$E_g$(Ag6HgSiSe6) = 1.0 eV. CeRu3Si2 has a band gap of 0 eV. It is a metal. Ce2Rh3Si5 is metallic, so its band gap is 0 eV. CaAlSiN3 has a wider band gap (4.91 eV) than Na2In2SiS6 (3.27 eV). K3Ta3Si2O13 possesses a band gap of around 4.1 eV. Ba3SiO exhibits a band gap of 0.62 eV. SiAs has a band gap of around 1.45 eV. Si4P4Ru and Si4Al2O2N6 have band gaps of 1.9 and 6.2 eV, respectively.